Hg₃Zr is a metallic conductor, and has no band gap.

It takes 1.79 eV to lift an electron across the band gap of In1.2Ga0.8HgSe4.